Mn₄Ta₂O₉ is a wide-gap material whose gap is approximately 3.5 eV.

For yttrium nickel manganite (Y₂NiMnO₆), the gap is 1.68 eV.

The gap in manganese gallium selenide amounts to 2.5 eV.

MnU₆ is a metal (Eg = 0 eV).

For manganese(II) metavanadate (MnV₂O₆), the gap is about 1.31 eV.

Eg(manganese chromite) = 2.5 eV.